PuRu₂ has no band gap: it is a metal.

Pu₃S₄ (E_g = 0.5 eV) is a semiconductor.

Pu₂TeO₂ is a semiconductor. Its band gap is around 0.65 eV.

Pt₅Th has no band gap: it is a metal.

What is the band gap of PuPt₃? It has none, as it is a metal.

The band gap of PrPt₂B₂C is 0 eV, as it is metallic.

The conduction band of Cs₂PtI₆ lies around 1.3 eV above its valence band.

Pt₃Te₄ is a metal, with no band gap.

The band gap of Mo₃Pt is 0 eV, as it is metallic.

What is the band gap of Y₃Pt₄Ge₁₃? It has none, as it is a metal.